| Crystal | Eg (eV) |
|---|---|
| Sr₃MgSi₂O₈ | 5.96 |
| MgMoO₄ | 4.97 |
| MnO | 3.6 |
| Ba₃SiO | 0.62 |
| Sr₂V₂O₇ | 2.97 |
| CsBe₂BO₃F₂ | 8.23 |